Some typical values of the gap are 0.7 eV for Hg₅In₂Te₈, 0 eV for iridium ditelluride (IrTe₂), 1.1 eV for gallium sesquitelluride, 2.16 eV for CsInTe₂, 1.47 eV for Tl₂TeI₆, 0.72 eV for Cu₃YTe₃, 3.86 eV for Sr2Ni0.4Zn0.6TeO6, 1.8 eV for ytterbium monotelluride (YbTe), 1.44 eV for CuGaSe0.75Te1.25 and 0.58 eV for Ag₃AuTe₂.